| Material | Band gap (eV) |
|---|---|
| CuCo₂S₄ | 0 |
| Cu₂HgSnS₄ | 0.9 |
| LaOCuS | 3.1 |
| OsAsS | 1.3 |
| CoS₂ | 0 |
| ScMo₆S₈ | 0 |